| Material | E_g (eV) |
|---|---|
| CePdAl3 | 0 |
| Ce3Sn | 0 |